| Compound | Band gap (eV) |
|---|---|
| Tl4PbTe3 | 0.19 |
| Pb2WO5 (C2/m) | 3.9 |
| Pb0.8Sn0.2S | 1.22 |
| Pb2P2Se6 | 1.88 |
| PbIn6Te10 | 1.08 |
| Pb0.1Cd0.9I2 | 2.96 |